Laboratory data

## PdSeS (Pbca)
Lab-measured results
unit cell: a = 5.59 Å, b = 5.71 Å, c = 7.67 Å

## Na3Co2SbO6 (C2/m, powder)
Lab-measured results
unit cell: c = 5.65 Å

## Ho2BiO2 (I4/mmm, powder)
Lab-measured results
unit cell: c = 13.23 Å

## Ca2SiO4 (P21/c)
Lab-measured results
unit cell: 12.2 Å³ per atom